Some typical values of the band gap are 0 eV for AlMo3 and 3.1 eV for Bi2Mo2O9.